Pb3Ca is a metal, with no gap. CaGa2S4 has a gap of around 4.2 eV. The gap in Ca3GeO amounts to approximately 0.8 eV. CaAs3 is known to have a gap of 0.17 eV. CaBi2 is a metal ($E_g$ = 0 eV). Ca5(PO4)2(SiO4) has a 5.16 eV gap.